Experiments find that MgSiO3 (Pnma, orthorhombic perovskite (Pbnm), (Pbnm setting, 300 K) has an elastic constant C13 of 117 GPa. Experiments find that CdSe (P63mc, 300 K) has an elastic constant C13 of 39 GPa. Experiment gives SrSO4 (Pnma, 100 K) an elastic constant C13 of 54 GPa.